Another example is Ba2ScTaO6, with a band gap of 4.66 eV. Y3Sc2Al3O12 (Eg = 6.0 eV) is an insulator. ScBr3 exhibits a band gap of 3.5 eV. The band gap in ScPO4 amounts to 7.2 eV. ScPdGe has no band gap: it is a metal. What is the band gap of PrOs4Sb12? It has none, as it is a metal.